Consider K2HC3N3O3, which has a forbidden gap of 4.94 eV. Sr(ZnN)2's forbidden gap is 1.6 eV. The valence and conduction bands of BaNbO2N are separated by 1.7 eV. $E_g$(copper(I) azide (CuN3)) = 4.17 eV. The forbidden gap of indium(III) nitride is around 0.7 eV. The forbidden gap of cuprous nitride is 1.75 eV.